B (β-rhombohedral) is a semiconductor with a band gap of around 1.56 eV.

Mn2B has a band gap of 0 eV. It is a metal.

LuRh4B4 is metallic, so its band gap is 0 eV.

YNi4B is a metallic conductor, and has no band gap.

For MnB2, the band gap is zero.

LuNiBC is a metal (Eg = 0 eV).